{"formula": "VO2 (P42/mnm, film): Monoclinic-to-rutile (insulator-to-metal) transition temperature on heating of VO2 with 1 at% La replacing V (undoped film: 79.9 degC)", "source": "lab-measured", "value [degC]": 76.1}
{"formula": "LiTaO3 (R3c, polycrystal): Ferroelectric Curie temperature of Mg-doped, Ta-deficient LiTaO3 of nominal composition Li0.985Mg0.157Ta0.94O3; higher than the roughly 660 °C quoted for undoped stoichiometric LiTaO3", "source": "lab-measured", "value [degC]": 692}
{"formula": "BaTiO3 (Amm2, polycrystal): Ferroelectric Curie temperature (polar order lost at the tetragonal-to-cubic transition, above the orthorhombic range) with 2% of Ti replaced by Ru, down from 120 °C quoted for pure BaTiO3", "source": "lab-measured", "value [degC]": 90}
{"formula": "AlFe3 (Fm-3m, polycrystal): D03 to B2 order-order transition temperature on heating of Fe3Al with 9 at.% Cr replacing Fe (Fe-25Al-9Cr); the temperature itself, not a shift", "source": "lab-measured", "value [degC]": 548}
{"formula": "BaTiO3 (Pm-3m, polycrystal): Ferroelectric Curie temperature (cubic paraelectric above, tetragonal ferroelectric below) of BaTiO3 ceramic doped with 1.0 mol% Ta on the Ti site: about 110 degC, lowered from the 120 degC that the source quotes for pure BaTiO3", "source": "lab-measured", "value [degC]": 110}
{"formula": "TiPd (Pmma, polycrystal): Martensite start temperature (cubic B2 to orthorhombic B19, on cooling) of TiPd with 10% of the Ti replaced by Zr (5 at% Zr), lowered from 510 degC in undoped TiPd", "source": "lab-measured", "value [degC]": 467}
{"formula": "TePb (Fm-3m): Critical (consolute) temperature of the miscibility gap in rock-salt PbTe1-xSx: above it S substitutes for Te in any amount, below it the alloy unmixes into PbTe-rich and PbS-rich phases (positive mixing enthalpy)", "source": "lab-measured", "value [degC]": 805}
{"formula": "Tl (P63/mmc): Temperature of the triple point of Tl at which the hcp, bcc and fcc phases have equal Gibbs energy (at 37 kbar)", "source": "lab-measured", "value [degC]": 110}
{"formula": "Co (Fm-3m, polycrystal): Curie temperature of face-centred cubic cobalt: ferromagnetic order (parallel spins) below it, paramagnetic above; from extrapolating the measured spontaneous magnetization to zero", "source": "lab-measured", "value [degC]": 1121}
{"formula": "LaCuO3 (R-3c): Approximate temperature at which rhombohedral LaCuO3, heated at ambient pressure, changes endothermically (absorbing heat) to a tetragonal structure; the product's space group and oxygen content are not stated, so oxygen loss may accompany the change", "source": "lab-measured", "value [degC]": 400}
{"formula": "NbRu (Pm-3m): Temperature at which cubic CsCl-type NbRu (stable above) transforms on cooling to the tetragonal P4/mmm phase (stable below), with almost no hysteresis; a transition temperature, not an enthalpy", "source": "lab-measured", "value [degC]": 900}
{"formula": "Bi2Pd (C2/m): Transition temperature of Bi2Pd from monoclinic α (C2/m, stable below it) to tetragonal β (I4/mmm, stable above it, up to 490 °C) at ambient pressure", "source": "lab-measured", "value [degC]": 380}
{"formula": "TiPd (Pmma): Austenite finish temperature (orthorhombic B19 to cubic B2, on heating) with 8 at.% Co in place of Pd (Ti50Pd42Co8), down from 587 degC in undoped TiPd", "source": "lab-measured", "value [degC]": 398}
{"formula": "BaTiO3 (Amm2, powder): Temperature of the ferroelectric rhombohedral to ferroelectric orthorhombic (Amm2) transition with 40% of Ba replaced by Sr; lower than the -80 degC of undoped BaTiO3 in the same study", "source": "lab-measured", "value [degC]": -109}
{"formula": "TiPd (Pmma): Martensite start temperature (cubic B2 to martensite, on cooling) of TiPd with 12 at.% Co in place of Pd (Ti50Pd38Co12), down from above 500 degC in undoped TiPd", "source": "lab-measured", "value [degC]": 169}